Laboratory data

| formula | elastic constant C13 [GPa], measured |
|---|---|
| Ti3Al (P63/mmc) | 61 |
| SiO2 (P3121, alpha-quartz (trigonal, point group 32), 303.15 K) | 12 |
| BaTiO3 (P4mm) | 114 |
| Mn0.98Mg0.01Ca0.01CO3 (R-3c) | 76 |
| Na0.968Ca0.032Al0.968Mg0.032Si2O6 (C2/c) | 66 |
| GaN (P63mc, doped, wurtzite, 300 K) | 93 |
| MgZn2 (P63/mmc) | 27 |
| Fe0.99Mg0.01CO3 (R-3c) | 75 |
| Os (P63/mmc, 300 K) | 218 |
| Gd2SiO5 (P21/c) | 98 |